By experiment, one obtains for ZrRuP (Pnma, McMillan) an electron–phonon coupling constant of 0.48.
Measurements on MgCNi3 (Pm-3m, McMillan) yield an electron–phonon coupling constant of 0.74.